Table 3. Bandgap of some solids
Material	E_g (eV)
LaSeF (P4/nmm)	2.2
In₂Se₃ (R3m)	1.35
Nd₄Se₃O₄	1.87
HfS1.2Se0.8	1.66
CuSbSe₂	1.1
AgMo₆Se₈	0
Tb₄Ti(SeO)₄	0.33
KHgSbSe₃	1.85
RbHfCuSe₃	1.2
Cu2CdGeS2.4Se1.6	1.75